ZnGeAs2
Energy gap: 1.15 eV

Cu2ZnSn0.5Si0.5S4
Energy gap: 1.7 eV

Ba2La2Zn(WO6)2
Energy gap: 3.75 eV

ZnHg3S2Cl4
Energy gap: 2.65 eV

La2TiZnO6
Energy gap: 3.9 eV

ZnSnP2 (chalcopyrite)
Energy gap: 1.66 eV

Zn3P2
Energy gap: 1.5 eV

Cu5Zn8
Energy gap: 0 eV

ZrRuP
Energy gap: 0 eV

Ba4Hf1.056Zr2.944S12
Energy gap: 1.88 eV